Yb₂Ni₁₂P₇ is a metal, with no band gap.

The band gap in NaB₃P₂S₁₀ amounts to 3.42 eV.